{"formula": "KLiSO4 (P63, 295 K)", "source": "lab-measured", "elastic constant C33 [GPa]": 67}
{"formula": "AlHO2 (Pmn21)", "source": "lab-measured", "elastic constant C33 [GPa]": 376}
{"formula": "Re (P63/mmc, 300 K)", "source": "lab-measured", "elastic constant C33 [GPa]": 683}
{"formula": "TeO2 (P41212, 303 K)", "source": "lab-measured", "elastic constant C33 [GPa]": 107}
{"formula": "BiB3O6 (C2, alpha, monoclinic, 293 K)", "source": "lab-measured", "elastic constant C33 [GPa]": 205}
{"formula": "Lu (P63/mmc, 295 K)", "source": "lab-measured", "elastic constant C33 [GPa]": 81}
{"formula": "Fe2SiO4 (Pnma)", "source": "lab-measured", "elastic constant C33 [GPa]": 269}
{"formula": "Tb (P63/mmc, 295 K)", "source": "lab-measured", "elastic constant C33 [GPa]": 73}